It takes 2.95 eV to lift an electron across the band gap of Al2CdSe4. Cs2CdSn3Se8 is characterized by a band gap of 2.16 eV. K6CdTe4 has a 2.51 eV band gap. Eg(calcium magnesium nitride) = 3.2 eV. The valence and conduction bands of tricalcium tungstate (Ca3WO6) are separated by about 3.6 eV. Ca2Si5N8's band gap is around 4.96 eV. Consider calcium lanthanum sulphide, which has a band gap of about 2.7 eV. The band gap in Ca4Bi6O13 amounts to 2.82 eV. The band gap in ScCuCa0.03O2 amounts to about 3.9 eV. Calcium niobium oxynitride (CaNbO2N) has a band gap of about 2.0 eV.